TmMo6Se8 is a metal, with no energy gap.

With an energy gap of 2.43 eV, Tm2S3 is a semiconductor.

ZnTm2S4 possesses an energy gap of 3.6 eV.

Lu0.5Tm0.5VO4 is a wide-gap material. Its energy gap is 3.66 eV.

Tl2Te3's energy gap is about 0.7 eV.

For Tl2TeI6, $E_g$ = 1.47 eV.